Experimental results

RbCl (Fm-3m) was studied experimentally, and its Poisson's ratio equals 0.297.
Ti0.048Mo0.946C0.006 (Im-3m, 295 K) was studied experimentally, and its Poisson's ratio equals 0.295.
As measured, La (P63/mmc, polycrystal, 295 K) is found to have a Poisson's ratio of 0.28.
Ti2SnC (P63/mmc) was studied experimentally, and its Poisson's ratio equals 0.24.
As measured, Sc (P63/mmc, polycrystal, 295 K) is found to have a Poisson's ratio of 0.279.
As measured, GaAs (F-43m) is found to have a Poisson's ratio of 0.244.
MgZn2 (P63/mmc) was studied experimentally, and its Poisson's ratio equals 0.27.
Lu3Al5O12 (Ia-3d) was studied experimentally, and its Poisson's ratio equals 0.247.
Cr2GeC (P63/mmc) was studied experimentally, and its Poisson's ratio equals 0.29.
Ti2CN (Fm-3m) was studied experimentally, and its Poisson's ratio equals 0.17.
As measured, Ti5CN4 (Fm-3m, 298 K) is found to have a Poisson's ratio of 0.212.
As measured, Mg2SiO4 (Pnma, 296 K) is found to have a Poisson's ratio of 0.242.
As measured, ZnO (P63mc) is found to have a Poisson's ratio of 0.345.
As measured, Pu (C2/m, from 417 to 491 K, by resonant ultrasound spectroscopy, on a polycrystal) is found to have a Poisson's ratio of 0.28.
Ti3GeC2 (P63/mmc, 300 K) was studied experimentally, and its Poisson's ratio equals 0.196.
As measured, Pu (P21/m, at 298 K, by resonant ultrasound spectroscopy, on a polycrystal) is found to have a Poisson's ratio of 0.178.